| composition | unit cell, measured |
|---|---|
| Sn0.95Co0.05O2 (P42/mnm, nanostructure) | a = 4.744 Å, c = 3.186 Å |
| Na4Sc2Si4O13 (Pna21) | a = 14.442 Å, b = 5.288 Å, c = 14.219 Å, 11.80 Å³ per atom |
| Ag2HgI4 (P-42m) | a = 6.34 Å, c = 6.34 Å, 36.41 Å³ per atom |
| Rb2NiH12S2O14 (P21/c, 293 K) | 10.93 Å³ per atom |